The band gap of LaNbO₄ (4.35 eV) is narrower than that of LaBr₃ (5.3 eV).

La₂TeO₆ is a wide-gap material with a band gap of 4.3 eV.

Take the band gap of LaGaS₂O to be about 3.0 eV.

LaCoGe₃ is metallic, so its band gap is 0 eV.

LaOCuSe has a 2.8 eV band gap.